Take the gap of K2ZnSe2 to be 3.4 eV.

Take the gap of K7NbAs4 to be 1.8 eV.

What is the gap of KHgSbSe3? It is approximately 1.85 eV.

How wide is the gap in KEuSiS4? It's approximately 1.72 eV.

K2Zn3S4 has a 3.7 eV gap.

K2Pb3C3O9F2 possesses a gap of 4.32 eV.